SrSn0.8Al0.2O3 possesses a band gap of 4.0 eV. Al(FeB)2 is a metal, with no band gap. The band gap of Cu3Al2 is 0 eV, as it is metallic. Al0.4Ga0.6Sb has a 1.16 eV band gap.